For Lu, the band gap is zero.

LiNb0.94Ta0.06O3 is known to have a band gap of 3.87 eV.

LiSi2N3's band gap is 6.4 eV.

Li3VO4 is a wide-gap material. Its band gap is 3.87 eV.

The valence and conduction bands of Li4CdSn2S7 are separated by about 2.59 eV.

$E_g$(LiEuPSe4) = 2.0 eV.